The forbidden gap in La2TiZnO6 amounts to 3.9 eV.

How wide is the forbidden gap in Pb3Nb2O8? It's 2.72 eV.

NiAg2O2 is metallic, so its forbidden gap is 0 eV.

Ba2ZnCu2(SeO)2 (Eg = 2.22 eV) is a semiconductor.